Lithium cobalt(II) phosphate exhibits a bandgap of 4.6 eV.

Ba2CoWO6 ($E_g$ = 2.46 eV) is a semiconductor.